Values from experiment

CuInS0.7Se1.3 (I-42d, nanostructure, absorption edge of a dispersion in toluene) was studied experimentally, and its band gap equals 1.11 eV.
AgAl0.97Ga0.03Te2 (I-42d, film, optical transmittance, 300 K) was studied experimentally, and its band gap equals 2.19 eV.
As measured, NiMoO4 (C2/m, powder, monoclinic alpha-NiMoO4, UV-Vis absorption) is found to have a band gap of 2.35 eV.
Cu2GeS3 (Cc, powder, quantum-efficiency edge, 295 K) was studied experimentally, and its band gap equals 1.65 eV.
As measured, Mg3Sb1.2Bi0.8 (P-3m1, trigonal La2O3-type, FTIR spectroscopy with Kramers-Kronig analysis, 300 K) is found to have a band gap of 0.24 eV.
Sr0.95Ti0.95Cu0.05O3 (Pm-3m, diffuse reflectance) was studied experimentally, and its band gap equals 3.27 eV.
As measured, Ga0.4In1.6Se3 (P61, position of the exponential absorption edge (optical pseudogap), in the basal plane, 295 K) is found to have a band gap of 2.04 eV.
MoSe2 (P63/mmc, monolayer, single layer, scanning tunnelling spectroscopy) was studied experimentally, and its band gap equals 2.15 eV.
As measured, Al0.385Ga0.615As (F-43m, photoluminescence at 12 K, 0 K) is found to have a band gap of 2.08 eV.
Gd2O3 (Ia-3, nanostructure, diffuse reflectance) was studied experimentally, and its band gap equals 5.09 eV.
As measured, HoNi0.92Sb (F-43m, 85% dense, thermal gap from a two-channel fit of resistivity) is found to have a band gap of 0.15 eV.
Ba2InSbSe5 (Cmc21, powder) was studied experimentally, and its band gap equals 1.92 eV.